Si0.068Ge0.916Sn0.016
Band gap: 0.71 eV

RbTaGeS5
Band gap: 1.92 eV

Bi12GeO20
Band gap: 3.25 eV

Cu2CdGeSe4
Band gap: 1.2 eV

BaGe2
Band gap: 1.0 eV

Fe2GeS4
Band gap: 1.36 eV